Ag2SO4 (Eg = 3.86 eV) is a wide-gap material.

What is the band gap of AgTlS2? It is 1.1 eV.